UMn₂ has no band gap: it is a metal.

MnU₆ has a band gap of 0 eV. It is a metal.

C₂RhU₂ is a metal ($E_g$ = 0 eV).

The band gap of AlPtU is 0 eV, as it is metallic.